| Compound | Energy gap (eV) |
|---|---|
| Ti70Nb30 | 0 |
| NbCu3Se4 | 2.14 |